Gap
- Pd2Se: 0 eV
- Pb0.97Ge0.03Se: 0.25 eV
- silicon diselenide (SiSe2): 2.4 eV
- copper indium selenide: 1.02 eV
- PbS0.5Se0.5: 0.33 eV
- AgBi(PSe3)2: 1.4 eV
- SnSe0.8Te0.2: 0.6 eV
- SnS1.2Se0.8: 1.71 eV
- ThSeO: 1.65 eV
- CuCd2InSe4: 1.05 eV